FeB4 is metallic, so its forbidden gap is 0 eV. Consider FeP4, which has a forbidden gap of 0.32 eV. K0.8Fe1.6Se2 is characterized by a forbidden gap of 0.5 eV. For Fe, the forbidden gap is zero.